composition & method & value [K] \\
\hline
V2O3 (R-3c, powder): Lowest temperature checked, with no magnetic order found, in V2O3 with 10% or 20% of the V replaced by Mo (an upper limit, not a transition): these stay rhombohedral, metallic and paramagnetic, while samples with up to 5% Mo order antiferromagnetically on cooling & experiment & 1.5 \\
MnNi (Pm-3m, polycrystal): Martensite start temperature Ms (cubic B2 to tetragonal L1_0 on cooling) with 10% of the Mn replaced by Al (Ni50Mn45Al5), down from 970 K in undoped NiMn & experiment & 790 \\
CrSb (P63/mmc): Néel temperature, from the calorimetric peak, of the A-type antiferromagnetic (altermagnetic) order: Cr spins along c, parallel within each Cr plane and alternating from plane to plane & experiment & 680 \\
In (I4/mmm, polycrystal): superconducting transition temperature of In with 2.002 at.% Sn (pure In: 3.40 K) & experiment & 3.518 \\
ScFe2 (P63/mmc, polycrystal): Néel temperature of the pressure-induced antiferromagnetic state of C14 ScFe2 at 51 GPa (6h Fe planes alternating in sign, 2a Fe non-magnetic); at ambient pressure the crystal is ferromagnetic instead & experiment & 300 \\
CrGaCo2 (Fm-3m, polycrystal): Ferromagnetic Curie temperature of L21 Co2CrGa with 50% of the Cr replaced by Fe (up from 495 K without Fe) & experiment & 858 \\
CrCuSe2 (R3m): Cu-sublattice order-disorder (superionic, R3m to R-3m) transition temperature with all Se replaced by S, CuCrS2, against 365 K in CuCrSe2 & experiment & 688 \\
Sn (I41/amd): Transition temperature at ambient pressure between β-tin (stable above) and diamond-structure α-Sn (stable below), from dilatometry & experiment & 286.2 \\
TiAu (Pmma, polycrystal): Antiferromagnetic Néel temperature under 18.1 GPa of quasi-hydrostatic pressure (30.7 K at 2.2 GPa in the same sample) & experiment & 24.7 \\
Co3(SnS)2 (R-3m, powder): Ferromagnetic Curie temperature of undoped Co3Sn2S2, the x = 0 reference of the Co3Sn2-xSbxS2 series & experiment & 172 \\
Ti (Im-3m): Temperature of the structural transition of pure Ti from bcc (beta, stable above) to hcp (alpha, stable below) on cooling, extrapolated to zero cooling rate & experiment & 1160 \\
VO2 (P42/mnm): Temperature at which the metallic rutile phase turns into the insulating monoclinic phase on cooling, with 0.4% of V replaced by Ga (nominal); the same crystal turns rutile at 355 K on heating, and undoped VO2 transforms near 340 K & experiment & 337 \\
Mn2AlB2 (Cmmm): Curie temperature (ferromagnetic order) with 79% of the Mn replaced by Fe & experiment & 220 \\
Sm (R-3m): Néel temperature (antiferromagnetic order) of the hexagonal-site sublattice in a 500 nm thick (0001) Sm film & experiment & 106 \\
Ru (P63/mmc): Temperature below which magnetic order sets in, in hcp Ru with 50 at.% of the Ru replaced by Fe (45 ± 10 K; inferred from hyperfine broadening of the Mössbauer line, kind of order not stated in the abstract) & experiment & 45 \\
MnC2(SN)2 (C2/m, powder): Néel temperature of Mn(NCS)2, below which it orders as a collinear stripe antiferromagnet with k = (1 0 0): Mn spins parallel within each chain along b, neighbouring chains along a antiparallel & experiment & 28 \\